Reported measurements

CeIO (P4/nmm) by measurement -> unit cell a = 4.098 Å, c = 9.157 Å
K3Nb3B2O12 (P-62m) by measurement -> unit cell a = 8.779 Å, c = 3.983 Å, 13.29 Å³ per atom
YB2Pd2C (I4/mmm) by measurement -> unit cell a = 3.71 Å
SbH12C5S2Br3 (Pna21, 150 K) by measurement -> unit cell a = 14.105 Å, b = 9.446 Å, c = 9.781 Å, 14.16 Å³ per atom